| formula | unit cell, experimental |
|---|---|
| CoH5C6NCl (P21/c, 100 K) | 10.7 Å³ per atom |
| Li2MoO4 (R-3, 150 K) | a = 14.32 Å, c = 9.58 Å, 13.5 Å³ per atom |
| BaZr0.8Sn0.2O3 (Pm-3m) | a = 4.17 Å |
| Al3Pt2 (P-3m1, powder, Ni2Al3 type) | a = 4.21 Å, c = 5.17 Å |
| BMo2 (I4/mcm) | a = 5.55 Å, c = 4.74 Å, 12.2 Å³ per atom |
| Sc7CBr12 (R3) | a = 13.63 Å, c = 9.2 Å |
| Bi4Te3 (R-3m) | a = 4.45 Å, c = 41.89 Å, 34.2 Å³ per atom |
| LiScSiO4 (Pnma) | a = 10.43 Å, b = 5.96 Å, c = 4.82 Å, 10.7 Å³ per atom |
| BaTi2O5 (Pnma) | a = 10.24 Å, b = 3.93 Å, c = 10.93 Å |
| C8H9N3O2S2 (P-1, 293 K) | 10.5 Å³ per atom |
| V3Pd (Pm-3n) | a = 4.83 Å, 14.1 Å³ per atom |
| LiBH9C2N (P21/c, 188 K) | 9.3 Å³ per atom |
| KPb (I41/acd) | a = 11.53 Å, c = 18.87 Å, 39.2 Å³ per atom |
| BiTe0.55S0.45 (P-3m1) | a = 4.25 Å, c = 23.26 Å |
| Sr0.9955Pr0.003Ti0.8Zr0.2O3 (Pm-3m) | a = 3.93 Å |
| TaN (Fm-3m, powder) | a = 4.36 Å |